The bandgap in (Al0.11Ga0.89)2O3 amounts to about 4.88 eV. Aluminium hydride has a bandgap of around 3.72 eV. V3Al has no bandgap: it is a metal. The valence and conduction bands of Ba2AlSbS5 are separated by 2.57 eV. CuAl0.5Ga0.5Se2 is known to have a bandgap of 2.21 eV. Copper aluminum disulfide (CuAlS2) (E_g = 3.5 eV) is a wide-gap material.